Table 1. Energy gap of some solids
Material	E_g (eV)
arsenic(III) iodide (AsI3)	2.08
calcium diiodide (CaI2)	6.0
TlSn2I5	2.14
Cs2AgBr2I	3.53
bismuth selenoiodide	1.32
AgH3C4IN	2.92
cadmium diiodide (CdI2)	3.5
elemental iodine	1.3
AgBr0.75I0.25	2.45
lithium iodate	4.37